For ZnTe, $E_g$ = 2.26 eV.

Cu2.09Zn1.06Ge0.95Se4 is a semiconductor. Its energy gap is about 1.31 eV.

What is the energy gap of CeZn3P3? It is about 0.37 eV.

Consider ZnAl2Se4, which has an energy gap of 3.5 eV.

The energy gap in Zn5CdSe6 amounts to about 2.43 eV.

ZnBaOS is characterized by an energy gap of approximately 3.9 eV.

LiZnPS4 possesses an energy gap of approximately 3.38 eV.

Consider Zn4B6O13, which has an energy gap of 5.8 eV.

Zn4In2S7 exhibits an energy gap of 2.79 eV.

The energy gap of UIr2Zn20 is 0 eV, as it is metallic.